The gap of bismuth tetratitanate (Bi2Ti4O11) is around 3.24 eV.

Sr3.00N0.97O0.050Bi1.060 (E_g = 0.89 eV) is a semiconductor.